Table 4. Band gap of some solids
Material	$E_g$ (eV)
FeCr₂O₄	2.5
Ho₂O₃	5.3